Measured properties

Ca4.97Na0.04Ce0.02P2.98Si0.01S0.02O12.03F0.92Cl0.06H0.03 (P63/m, along c, 295 to 1173 K) by measurement -> linear thermal expansion coefficient 13.7 10⁻⁶/K
DyVO4 (I41/amd, powder, along c, 303 to 1173 K) by measurement -> linear thermal expansion coefficient 10.05 10⁻⁶/K
Os (P63/mmc, polycrystal, 298 K) by measurement -> linear thermal expansion coefficient 5.1 10⁻⁶/K
Al1.99Fe0.01SiO5 (P-1, along a, 301 to 1273 K) by measurement -> linear thermal expansion coefficient 8.4 10⁻⁶/K